The conduction band of ditellurium bromide (Te₂Br) lies 0.6 eV above its valence band.

Bi1.1Sb0.9Te2S possesses a gap of approximately 0.36 eV.